What is the band gap of VAl(TeO4)2? It is approximately 2.9 eV. For ZrGeTe4, the band gap is 0.5 eV. The accepted value for the band gap of samarium(III) telluride (Sm2Te3) is about 0.7 eV. Cd4HgTe5 has a band gap of 1.05 eV. The valence and conduction bands of dithallium tritelluride (Tl2Te3) are separated by approximately 0.7 eV. Another example is indium(III) telluride (In2Te3), with a band gap of approximately 1.0 eV. Silver bismuth telluride is known to have a band gap of around 0.3 eV. Ag2Mo3Te3O16 possesses a band gap of 2.85 eV. For silver(I) telluride (Ag2Te), the band gap is around 0.06 eV. For ditellurium bromide (Te2Br), E_g = 0.6 eV.